LiMgBi is a narrow-gap material. Its bandgap is approximately 0.4 eV.

BiI₃'s bandgap is 1.7 eV.

Consider LiTa₃(Bi₂O₇)₂, which has a bandgap of around 3.5 eV.

BaBiBS₄ is a semiconductor. Its bandgap is around 2.34 eV.

For Bi₁₂SiO₂₀, Eg = 3.25 eV.

The bandgap of BiGdO₃ is approximately 2.25 eV.